Laboratory data

V (Im-3m, 943 K): Solid solubility limit of Zn in bcc V at 670 °C (the most Zn that dissolves at equilibrium; it rises with temperature) by measurement -> value 2.6 at.% Zn
Mn (I-43m, polycrystal, 673 K): Solubility limit of Zn in alpha-Mn at 400 °C: Zn content of the alpha phase in equilibrium with beta-Mn (which holds 20.5 at.% Zn) by measurement -> value 1.2 at.% Zn